{"formula": "Ta2Co (I4/mcm, polycrystal): Extent of Si substitution for Co in Ta2Co at 900 °C: the CuAl2-type (I4/mcm) structure is reported to persist as a continuous solid solution from Ta2Co to Ta2Si. The value is the highest Si content measured in that phase, in at.% of all atoms (with 63.4 at.% Ta, the rest Co); the lowest measured was 6.2 at.%", "source": "lab-measured", "value [at.% Si]": 33.2}